It takes 1.83 eV to lift an electron across the energy gap of Rb2Ag2GeSe4. For YbNi2Ge2, the energy gap is zero. The conduction band of GST (Ge2Sb2Te5) lies 0.5 eV above its valence band. Going from Cu1.96Zn0.99Ge0.28Si0.74Se4 to ZnEuGeS4, the energy gap rises from 1.86 eV to 2.26 eV. The energy gap of Y2AlGe3 is 0 eV, as it is metallic.